For CsPb2Cl5, the bandgap is around 4.27 eV.

Pb2Ge(SeO3)4 is characterized by a bandgap of approximately 4.1 eV.